PbGd2Te4
Gap: 0.46 eV

Gd2InSbO7
Gap: 2.9 eV

Gd2MoO6
Gap: 3.28 eV

gadolinium sesquichloride (Gd2Cl3)
Gap: 0.85 eV